Some typical values of the band-gap energy are 0.25 eV for praseodymium ruthenate and 2.6 eV for PrSF.